As measured, BClO2F4 (Cc) is found to have a unit cell of 14.11 Å³ per atom.

As measured, Eu3Ag2Sn2S8 (I-43d, 300 K) is found to have a unit cell of a = 14.288 Å.

As measured, Rb2O2 (Immm) is found to have a unit cell of c = 7.075 Å.

LiEuTiO4 (Pbcm) was studied experimentally, and its unit cell equals a = 11.415 Å, b = 5.355 Å, c = 5.353 Å, 11.69 Å³ per atom.

SrCuP2O7 (P21/c, 293 K) was studied experimentally, and its unit cell equals 12.35 Å³ per atom.

As measured, HfMnGe (P-62m) is found to have a unit cell of a = 6.699 Å, c = 3.803 Å.

As measured, C7H3DyKO9 (P-1, 293 K) is found to have a unit cell of 11.81 Å³ per atom.

As measured, CrSi2 (P6222, polycrystal, 94% dense) is found to have a unit cell of a = 4.428 Å, c = 6.368 Å.

Nd2Te5 (Cmcm) was studied experimentally, and its unit cell equals a = 4.409 Å, b = 44.1 Å, c = 4.409 Å, 30.62 Å³ per atom.

As measured, K2NiF4 (I4/mmm) is found to have a unit cell of a = 4.006 Å, c = 13.076 Å, 14.99 Å³ per atom.

As measured, SnH12PtN4Cl6 (Cmce, 295 K) is found to have a unit cell of a = 11.701 Å, b = 11.067 Å, c = 10.55 Å, 14.23 Å³ per atom.

As measured, CeNi12B6 (Cmc21) is found to have a unit cell of a = 9.586 Å, b = 7.409 Å, c = 11.071 Å, 10.35 Å³ per atom.